Values from experiment

## NdFe3(BO3)4 (R32, huntite type, trigonal, hexagonal setting, 300 K)
Measured results
unit cell: a = 9.578 Å, c = 7.605 Å

## LaTiNO2 (Imma)
Measured results
unit cell: a = 5.572 Å, b = 7.868 Å, c = 5.601 Å

## Sm10S19 (P42/n)
Measured results
unit cell: a = 8.818 Å, c = 15.928 Å, 21.35 Å³ per atom

## Mn3Cu0.5Ge0.5N0.86 (Pm-3m, 295 K)
Measured results
unit cell: a = 3.911 Å

## Ba2TeO (P4/nmm, 200 K)
Measured results
unit cell: a = 5.034 Å, c = 9.944 Å, 31.49 Å³ per atom

## NaAlSi2O6 (C2/c, 114 K)
Measured results
unit cell: 10.03 Å³ per atom

## Pr11Ni4In9 (Cmmm, polycrystal)
Measured results
unit cell: b = 22.164 Å

## BaFe1.857Co0.143As2 (I4/mmm)
Measured results
unit cell: a = 3.96 Å, c = 12.984 Å

## C6H3Cl2NO2 (P21/m, 100 K)
Measured results
unit cell: a = 3.812 Å, b = 13.645 Å, c = 6.898 Å

## H5C3BrN (P21/c, 293 K)
Measured results
unit cell: 11.31 Å³ per atom

## C10H7MnN3O5 (P212121, 298 K)
Measured results
unit cell: a = 6.683 Å, b = 8.678 Å, c = 17.82 Å, 9.94 Å³ per atom

## BaTiB2O6 (R-3)
Measured results
unit cell: a = 5.021 Å, c = 16.384 Å, 11.92 Å³ per atom

## CuHgSCl (Pbam)
Measured results
unit cell: a = 9.84 Å, b = 17.751 Å, c = 4.096 Å, 22.36 Å³ per atom

## C6H9B2FO5 (Cccm, 100 K)
Measured results
unit cell: a = 12.049 Å, b = 7.277 Å, c = 10.055 Å

## Ca5Ge3 (I4/mcm)
Measured results
unit cell: a = 7.716 Å, c = 14.885 Å, 27.69 Å³ per atom

## RbIO3 (R3m)
Measured results
unit cell: c = 7.854 Å

## Li2MnNiO4 (Fd-3m)
Measured results
unit cell: a = 8.217 Å

## Tl2Sn(AsS3)2 (P-3, 293 K)
Measured results
unit cell: a = 6.706 Å

## C18H19Cl2FeN6O3S2 (Cc, 260 K)
Measured results
unit cell: 11.13 Å³ per atom

## C6H4ClN3 (P-1, 100 K)
Measured results
unit cell: a = 6.376 Å, b = 7.08 Å, c = 7.992 Å

## Co2TiO4 (Fd-3m)
Measured results
unit cell: a = 8.453 Å

## K2MoP2O9 (C2/c, 293 K)
Measured results
unit cell: 15.22 Å³ per atom

## SrLaFeRuO6 (Pnma, 300 K)
Measured results
unit cell: b = 7.856 Å

## VBiO4 (Pbcn)
Measured results
unit cell: a = 5.06 Å, b = 12.02 Å, c = 5.332 Å, 13.51 Å³ per atom